Another example is Rb2ZrCl4Br2, with a bandgap of 3.78 eV.

With a bandgap of 5.35 eV, RbCdCO3F is an insulator.